Ba2GdInSe5 has a 2.24 eV forbidden gap.

Gd has a forbidden gap of 0 eV. It is a metal.

Take the forbidden gap of GdBi2ClO4 to be 2.34 eV.

With a forbidden gap of 2.6 eV, GdV2BiO8 is a semiconductor.

The forbidden gap in Gd2SeO2 amounts to 3.6 eV.

The accepted value for the forbidden gap of Gd2SnSe5 is around 1.7 eV.